compound	value (lab-measured) [1e-3 1/GPa]
ScBO3 (R-3c, powder, along c): Linear compressibility of the c axis (hexagonal axes) at ambient pressure, -(1/c)(dc/dP), from a Murnaghan fit to lattice constants over 0-18.1 GPa at room temperature; positive means c shrinks under pressure	3.6
Ca2SnO4 (Pbam, powder, 295 K): Linear compressibility of the a axis (a = 5.7496 Å, Pbam) at room temperature, -(1/a) da/dP; positive means the axis shortens under hydrostatic pressure. Data reach about 20 GPa; the fitted range isn't stated, so it needn't be the zero-pressure limit	1.91
MnPRu (P-62m, powder): pressure coefficient of the axial ratio, d(c/a)/dP	-1.012
Li2O (Fm-3m, powder, 295 K): Relative pressure coefficient (1/ω)dω/dP of the Raman-active T2g mode of antifluorite Li2O at 50 GPa, where the mode lies at 758 cm-1, from a fit to room-temperature Raman shifts (positive means the frequency rises on compression)	5.5